Table 5. Band-gap energy of some solids
Material	$E_g$ (eV)
Bi(SbTe2)3	0.17
Cs3Bi2Br4.48Cl4.52	2.78